Table 4. Gap of some solids
Material	Eg (eV)
Berthollet's salt (KClO3)	8.0
dicesium uranium hexachloride (Cs2UCl6)	3.17
bismuth thiochloride	1.89
Bi1.5Sb0.5YO4Cl	2.1